Tl2TeI6's band gap is 1.47 eV. For InI3 (P21/c), the band gap is 2.71 eV. IrI3's band gap is around 1.49 eV. BiI is a narrow-gap material whose band gap is approximately 0.14 eV. SbSI is a semiconductor with a band gap of about 1.84 eV. With a band gap of 0.26 eV, (TaSe4)2I is a narrow-gap material. For Cs2Au2I6, the band gap is approximately 1.31 eV. Cs5Cu3Cl6I2's band gap is 3.74 eV. How wide is the band gap in TlI? It's 2.8 eV. Another example is I, with a band gap of approximately 1.3 eV.